Mg0.27Zn0.73O ($E_g$ = 3.92 eV) is a wide-gap material.

Going from Ca(ZnSb)₂ to Cd0.9766Zn0.0234Te, the band gap rises from 0.26 eV to 1.51 eV.

The band gap of CeZn₃P₃ (0.37 eV) is narrower than that of ZnP₂ (P41212) (2.21 eV).

YbAgGe is metallic, so its band gap is 0 eV.

YbPdCu₄ has a band gap of 0 eV. It is a metal.

YbNi₄As₂ is a metallic conductor, and has no band gap.

The band gap of ytterbium (Yb) is 0 eV, as it is metallic.

YbCu₂Ge₂ is a metallic conductor, and has no band gap.